Laboratory data

formula, source, unit cell
Sr5P3ClO12 (P63/m), measured, "a = 9.859 Å, c = 7.206 Å, 14.44 Å³ per atom"
TePb2Se (Fm-3m), measured, a = 6.286 Å
CuRh0.98Mn0.02O2 (R-3m), measured, "a = 3.079 Å, c = 17.093 Å"
"Ag2CoGaF7 (Imma, powder)", measured, "a = 7.313 Å, b = 10.35 Å, c = 7.678 Å"
"Ca0.76Y0.24F2.24 (Fm-3m, 293 K)", measured, a = 5.511 Å
"AgC3N4H2 (Pna21, 298 K)", measured, "a = 12.631 Å, b = 3.651 Å, c = 20.05 Å, 11.56 Å³ per atom"
"WTe2 (Pmn21, powder, Td orthorhombic, 300 K)", measured, "a = 6.282 Å, c = 14.07 Å"
HoMnO3 (P63cm), measured, "a = 6.141 Å, c = 11.434 Å"